For CuGaSnSe4, the energy gap is 1.42 eV.

The accepted value for the energy gap of BaGa4Se7 is 2.64 eV.

The accepted value for the energy gap of FeGa2.466Al0.534 is 0.35 eV.

CdGa4Sb4Te has a 0.8 eV energy gap.

For Ga2Sn2S5, the energy gap is 2.14 eV.

What is the energy gap of Sr2GaO3CuSe? It is about 1.86 eV.